Ho is metallic, so its bandgap is 0 eV. HoB₆ is metallic, so its bandgap is 0 eV. The accepted value for the bandgap of Ho₂S₃ is around 2.58 eV. How wide is the bandgap in Ho₄O₄Se₃? It's around 1.34 eV. HoFeO₃ is known to have a bandgap of 2.07 eV. For Ag₆HgSiSe₆, the bandgap is approximately 1.0 eV.